composition	static permittivity (measured)
LaInO3 (Pnma, along c)	24.6
Ca3TaAl3(SiO7)2 (P321, in the basal plane, 295 K)	13.5
Sb2Te3 (R-3m, in the basal plane)	168
Li3SbB0.059O4.089 (P2/c)	10.3
Ba3LaTa3O12 (R-3m)	37
PbTi0.7Hf0.3O3 (P4mm, 84% dense, 298 K)	218
MoPbO4 (I41/a, along c, 297.5 K)	40.6
NaI (Fm-3m, 4.2 K)	6.6
TeO2 (P41212, in the basal plane, 4 K)	20.9
CdSe (P63mc, along c)	10.16
Li2W2O7 (P-1, polycrystal, 94.1% dense)	12.2
BiVO4 (C2/c, polycrystal)	68
Ba2TbNbCe0.018O6.04 (I4/m, 98% dense)	39
Sr2Nb2O7 (Cmc21, orthorhombic layered perovskite-related, n=4, along a, 300 K)	75
Sr4Ti3O10 (I4/mmm, film, Ruddlesden-Popper n=3, in the basal plane, 30 K)	98.1
Mg2SnO4 (Fd-3m)	7.6
Ba5Nb4O15 (P-3m1, powder)	42
CaCuP2O7 (P21/c, ceramic, monoclinic)	9.8
NiO (Fm-3m)	11.63
Mg3Si4H2O12 (P-1, powder)	5.3
PbZr0.525Ti0.475O3 (P4mm, 298 K)	782
Cu2O (Pn-3m, cuprite)	7.1
Cs3Bi2Br9 (P-3m1)	11.75
Mg0.55Zn0.45O (Fm-3m, film)	10.5